BaV2SeO8
Band-gap energy: 2.13 eV

PrFeO3
Band-gap energy: 1.99 eV

K0.3MoO3
Band-gap energy: 0.15 eV

BaSr2Sc2Cu2S2O5
Band-gap energy: 3.21 eV

In2O3
Band-gap energy: 2.8 eV

NdNiO3
Band-gap energy: 0.2 eV